Table 2. Bandgap of some solids
Material	E_g (eV)
Cs₂Sn₂S₆	2.44
ZnHg₃S₂Cl₄	2.65
As₄S₄	2.5
ZnS	3.67
K₁₀Zn₄Ge₄S₁₇	3.34
Ba₂SnS₅	2.38
AsI₃(S₈)₃	2.31
Li₆PS₅Cl	3.88
Rb₂Sn₂S₈	2.16
Li₂In₂GeS₆	3.45